The conduction band of K₂ZnTe₂ lies 3.0 eV above its valence band. Another example is K₂Zn₃Se₄, with a band gap of 3.0 eV. Zn0.5Mg0.5Ga2O4's band gap is 4.75 eV. E_g(BaZnSnSe₄) = 1.88 eV. Zn0.07Cd0.93S is a semiconductor. Its band gap is 2.5 eV. The band gap in Zn₂TiO₄ amounts to 3.44 eV.